Experimental results

Researchers measured ZrPd2Sn (I4/mmm, polycrystal, calorimetric) and found that its Debye temperature is 197 K.

Researchers measured LaNiO3 (R-3c, rhombohedral perovskite, calorimetric) and found that its Debye temperature is 373 K.

When Ta (Im-3m, elastic) is measured, the Debye temperature is 262 K.

When RbI (Fm-3m, elastic) is measured, the Debye temperature is 108 K.

When FeSiO3 (Pbca, elastic) is measured, the Debye temperature is 540 K.

Researchers measured TaSe1.48S0.52 (P63/mmc, 2H, calorimetric) and found that its Debye temperature is 207 K.

When SiO2 (P3121, elastic) is measured, the Debye temperature is 567 K.

Researchers measured Zr2Ir (I4/mcm, calorimetric) and found that its Debye temperature is 200 K.